What is the band gap of TmMo₆S₈? It has none, as it is a metal. What is the band gap of SnS1.25Se0.75? It is about 1.71 eV.